barium dititanate
Bandgap: 3.4 eV

Sr0.97La0.03TiO3
Bandgap: 3.12 eV

YTiO3
Bandgap: 1.0 eV

TiSiRu2
Bandgap: 0.24 eV